For Ge0.914Sn0.086, $E_g$ = 0.59 eV. Sn3N4 ($E_g$ = 1.55 eV) is a semiconductor. The valence and conduction bands of SnP2S6 are separated by approximately 2.3 eV. The conduction band of Sn2SbSe2I3 lies approximately 1.22 eV above its valence band.